KSnAs is known to have a gap of around 0.65 eV. KBiFe2O5 has a 1.6 eV gap. K3Rb3Zn4Sn3Se13 is a semiconductor. Its gap is around 2.6 eV. E_g(KSb) = 0.9 eV. The gap of K2TeI6 is around 1.38 eV. K2Cd2Te3 (E_g = 1.93 eV) is a semiconductor. The gap in KCaF3 amounts to around 10.86 eV. K2Hg6S7 is known to have a gap of approximately 1.51 eV. What is the gap of Hg4K? It has none, as it is a metal. KAgPSe3 is characterized by a gap of 2.39 eV.